| Crystal | Band-gap energy (eV) |
|---|---|
| magnesium fluoride | 12.2 |
| elemental magnesium | 0 |